Measured properties

composition	value (lab-measured) [A]
BaO2 (I4/mmm, powder, 290 K): Average O-O bond length of the dioxygen anions at 290 K, with 22.4% of Ba replaced by K (the bond shortens as K is added)	1.467
In2O3 (Ia-3, powder): Mean first-shell Sn-O bond length around Sn substituting for In, averaged over both cation sites, at 2.9 cation % Sn in In2O3 reduced in H2/N2 (In-O in the same sample is 2.184 A)	2.05